Band gap
- EuCu₂SiS₄: 2.36 eV
- EuCdGeS₄: 2.5 eV